TiO2 (C2/m, nanostructure): Volume of the conventional monoclinic cell (8 formula units) of TiO2(B) with 3% of Ti replaced by Zr, up from 279.394 A^3 in the undoped sample by measurement -> value 280.36 A^3
TaC (Fm-3m, powder, 1073 K): Volume of the cubic unit cell when heated to 1073 K under 14.7 GPa (± 0.12 A^3). It is larger than the 84.81 A^3 measured at 296 K under nearly the same pressure, 14.5 GPa by measurement -> value 85.49 A^3
P2W (C2/m): Volume of the conventional cell (4 WP2 units, 12 atoms) of the orthorhombic Cmc21 polymorph (beta-WP2), the alternative to monoclinic C2/m alpha-WP2; absolute value, not a difference by measurement -> value 175.65 A^3
YVO3 (Pnma, powder, 5 K): Cell volume (four formula units) of YVO3 with G-type antiferromagnetic order at 5 K; it is smaller than the 223.742 A^3 measured with C-type order at 85 K, where the orbital order also differs by measurement -> value 223.36 A^3
LiCl (Fm-3m, film, 223 K): Unit-cell volume (two formula units) of metastable wurtzite-type LiCl at -50 °C; the rocksalt cell (four formula units) in the same film is 129.78 Å^3, so wurtzite has the larger volume per formula unit by measurement -> value 78.65 A^3
LaNbO4 (C2/c, polycrystal, 96% dense): Unit-cell volume (4 formula units) of monoclinic LaNbO4 with 20% of Nb replaced by As, at room temperature (undoped: 332.79 A^3) by measurement -> value 333.4 A^3
Te2Pd (P-3m1, powder): Unit-cell volume (one PdTe2) under a hydrostatic pressure of 7.95 GPa at room temperature, down from 72.957 A^3 at zero pressure by measurement -> value 66.48 A^3
SrHfO3 (Pm-3m, powder, 295 K): Volume of the HfO6 octahedron (one sixth of the cubic cell) at room temperature in cubic Sr0.2Ba0.8HfO3, i.e. with 80% of the Sr of SrHfO3 replaced by Ba; an absolute volume, not a change by measurement -> value 11.959 A^3
NiP2 (Pa-3, 100 K): Volume of the conventional unit cell (four formula units) of the monoclinic C2/c polymorph of NiP2, as opposed to the pyrite form, at 100 K (the volume itself, not a difference) by measurement -> value 175.14 A^3
TiO2 (I41/amd): Unit cell volume of brookite (Pbca) TiO2 (8 formula units), against 136.30 A^3 for anatase (4 formula units); the change from anatase to brookite shrinks the volume per formula unit by 5.6% by measurement -> value 257.38 A^3
Ti (P63/mmc, polycrystal, 300 K): Volume of the three-atom cell of Ti after the change from hcp to the omega phase (P6/mmm), at 300 K and ambient pressure (the two-atom hcp cell of the same stock is 35.348 A^3, so omega is 1.4% smaller per atom) by measurement -> value 52.3 A^3
MnS2 (Pa-3, powder, 10 K): Volume of the four-formula-unit cell of MnS2 in the type-III antiferromagnetic state at 10 K, down from 225.7354 A^3 in the cubic paramagnet (disordered high-spin moments) at 55 K (the change includes thermal contraction from 55 to 10 K) by measurement -> value 225.53 A^3
C22H14 (P-1, powder): Unit-cell volume (two molecules) of pentacene at 9.07 GPa hydrostatic pressure, down from 690.13 A^3 at ambient pressure by measurement -> value 520.52 A^3
NaC (I41/acd): Conventional cell volume of the orthorhombic Immm polymorph of Na2C2, holding two Na2C2 (72.21 A^3 each); the same study's tetragonal I41/acd cell is 579.947 A^3 for eight Na2C2 (72.49 A^3 each), so Immm is about 0.4% smaller per formula unit by measurement -> value 144.43 A^3
MnHO2 (P21/c): Unit-cell volume (4 formula units) of the Pnma polymorph of MnOOH (groutite); it is larger than the 135.217 A^3 (also 4 formula units) that the same study found for P21/c manganite by measurement -> value 139.47 A^3
LaNbO4 (C2/c, polycrystal, 96% dense): Unit-cell volume (4 formula units) of the monoclinic phase of LaNbO4 with 25% of Nb replaced by As, at room temperature, where it coexists with about 35 vol% of the tetragonal polymorph (undoped: 332.79 A^3) by measurement -> value 332.9 A^3